composition & method & ordered moment [μB] \\
\hline
MnFeP (Pnma, for Mn) & experiment & 2.6 \\
HoNi2B2C (I4/mmm, powder, for Ho, 1.7 K) & experiment & 8.62 \\
VAu4 (I4/m, for V) & experiment & 1 \\
SrFe2As2 (Fmmm, powder, orthorhombic distorted ThCr2Si2-type, for Fe, 1.5 K) & experiment & 1.01 \\
CeAgSb2 (P4/nmm, powder, tetragonal ZrCuSi2 type, for Ce) & experiment & 0.33 \\
HoMnO3 (P63cm, roughly, at 2 K, by neutron diffraction, on a powder, for Mn) & experiment & 3.1 \\
Ho3ScO6 (R-3, powder, Mg3TeO6-type trigonal, for Ho, 1.6 K) & experiment & 7.23 \\
NdMnAsO (P4/nmm, powder, tetragonal ZrCuSiAs type, for Mn, 1.6 K) & experiment & 3.72 \\
LuFeO3 (P63cm, at 6 K, by neutron diffraction, on a bulk sol-gel sample, for Fe) & experiment & 2.84 \\
K2IrCl6 (Fm-3m, for Ir) & experiment & 0.8 \\
Fe3Si (Fm-3m, film, 8 nm, for Fe, 14 K) & experiment & 1.76 \\
VOCl (P2/c, powder, monoclinic low-temperature phase, P112/n, for V, 2 K) & experiment & 1.3 \\